Reported measurements

## SnS0.3Se0.7 (Pnma, infrared absorption edge, 300 K)
Measured results
band gap: 0.91 eV

## BaTiSe3 (P63/mmc, polarised FTIR transmission)
Measured results
band gap: 0.2 eV

## B0.003Ga0.997As (F-43m, photoreflectance, 295 K)
Measured results
band gap: 1.42 eV

## TlPb2Br3I2 (I4/mcm, optical absorption edge, 295 K)
Measured results
band gap: 2.53 eV